Tl3PS4 is a semiconductor. Its bandgap is approximately 2.2 eV. UPS is metallic, so its bandgap is 0 eV.